Values from experiment

## InAs0.3P0.7 (F-43m, 300 K)
Measured results
unit cell: a = 5.93 Å

## LaNbO4 (C2/c)
Measured results
unit cell: b = 11.523 Å

## Y3Cu9(OH)19Br8 (R-3, Y-kapellasite type, rhombohedral, hexagonal setting, 300 K)
Measured results
unit cell: a = 11.595 Å, c = 18.23 Å

## LaAu (Pnma, 295 K)
Measured results
unit cell: c = 5.923 Å

## TbCo2B2C (Immm, powder, orthorhombically distorted borocarbide)
Measured results
unit cell: a = 3.535 Å, b = 3.523 Å, c = 10.56 Å

## GdMg (Pm-3m)
Measured results
unit cell: a = 3.824 Å, 27.96 Å³ per atom

## Sr3V2O8 (R-3m, powder, 295 K)
Measured results
unit cell: a = 5.619 Å, c = 20.105 Å

## Pd0.73842Ag0.26158 (Fm-3m, film)
Measured results
unit cell: a = 3.936 Å

## Tb11Ni4In9 (Cmmm, polycrystal)
Measured results
unit cell: b = 21.639 Å

## YSbPt (F-43m)
Measured results
unit cell: a = 6.516 Å, 23.05 Å³ per atom

## C6H13InO3 (P1, 100 K)
Measured results
unit cell: 10.25 Å³ per atom

## SrNiSi3 (I4mm, powder)
Measured results
unit cell: a = 4.193 Å

## Bi4ClI3O4 (P4/nmm)
Measured results
unit cell: a = 3.963 Å, c = 9.061 Å

## Y2Mo3O12 (P-421m, 293 K)
Measured results
unit cell: a = 7.293 Å, c = 10.573 Å, 16.54 Å³ per atom

## SiS2 (Ibam)
Measured results
unit cell: a = 5.564 Å

## SrSi1.9646Ga0.0354 (P4332)
Measured results
unit cell: a = 6.538 Å

## Ge2SbInTe5 (P-3m1, 9-layer polytype)
Measured results
unit cell: a = 4.202 Å, c = 17.208 Å

## Pr2SiTeO4 (Pbcm)
Measured results
unit cell: a = 6.337 Å, b = 7.244 Å, c = 11.251 Å, 16.14 Å³ per atom

## Mg2SiO4 (Imma)
Measured results
unit cell: a = 5.698 Å, b = 11.462 Å, c = 8.257 Å, 9.63 Å³ per atom

## MnClO3 (Cmc21)
Measured results
unit cell: a = 7.154 Å, b = 10.083 Å, c = 5.009 Å

## SrSO4 (Pnma, powder)
Measured results
unit cell: b = 5.347 Å

## Ho2Ti2O7 (Fd-3m, cubic pyrochlore, 142 K)
Measured results
unit cell: a = 10.09 Å

## Ba3AlP3 (Cmce, 200 K)
Measured results
unit cell: b = 6.743 Å

## Co3P2H2O9 (P21/c, 150 K)
Measured results
unit cell: 11.00 Å³ per atom

## Al2FeO4 (Fd-3m)
Measured results
unit cell: a = 8.156 Å, 9.69 Å³ per atom

## Ce0.98La0.02O1.99 (Fm-3m)
Measured results
unit cell: a = 5.419 Å

## La2Sn5 (Cmmm, 293 K)
Measured results
unit cell: a = 4.621 Å, b = 35.8 Å, c = 4.688 Å, 27.70 Å³ per atom

## K2SiF6 (Fm-3m, powder)
Measured results
unit cell: a = 8.13 Å

## ScPtAl (Pnma, powder)
Measured results
unit cell: b = 4.286 Å

## C5H11PO6 (P-1, 100 K)
Measured results
unit cell: 9.09 Å³ per atom

## Tl2SiSe3 (P-1)
Measured results
unit cell: a = 6.875 Å, b = 6.866 Å, c = 8.731 Å

## Na2ZrSi4O11 (C2/c)
Measured results
unit cell: 12.78 Å³ per atom